With a band gap of around 3.5 eV, MgTe is a wide-gap material.

The conduction band of Ge3Bi2Te6 lies 0.24 eV above its valence band.

What is the band gap of Rb2TeI6? It is about 1.43 eV.

Ge30P16Te8 exhibits a band gap of around 0.62 eV.

It takes 0.48 eV to lift an electron across the band gap of NdTe2.

The valence and conduction bands of AgTlTe2 are separated by about 0.6 eV.